BiAgOS is a semiconductor whose band gap is 1.5 eV. Ba2YTaO6 has a band gap of about 4.6 eV. It takes around 1.8 eV to lift an electron across the band gap of Hg2Ta2O7. The band gap of CsIn0.33W1.67O6 is about 3.5 eV. Mn2V2O7 is known to have a band gap of 1.75 eV. Take the band gap of CuNb2O6 to be 1.9 eV. What is the band gap of GdBi2ClO4? It is about 2.34 eV. It takes 8.1 eV to lift an electron across the band gap of YPO4. For GdAlO3, Eg = 7.08 eV. The conduction band of Sr2InSbO6 lies 4.2 eV above its valence band.